Table 1. Band-gap energy of some solids
Material	Eg (eV)
Cu2Sn0.5Si0.5S3	1.4
Sn(IO3)4	3.96
PbSnS3	1.05
In4SnSe4	1.6
LaRhSn	0
Zr3Sn	0
U3Au3Sn4	0
K2ZnSn2Se6	1.71
SnTe	0.18
Sr2GaO3CuSe	1.86